Band gap
- chromium orthoniobate: 2.39 eV
- mercury thiochromite (HgCr2S4): 1.4 eV